For CaKFe4As4, the energy gap is zero.

RbZn4As3 and Pb9As4S15 have energy gaps of 0.58 and 1.6 eV, respectively.

The conduction band of CdAs2 lies around 1.0 eV above its valence band.